MgGeP2
Band gap: 2.0 eV

Li2MgGeO4
Band gap: 5.47 eV

CsSn0.66Ge0.34Br3
Band gap: 1.9 eV

GeLaPt
Band gap: 0 eV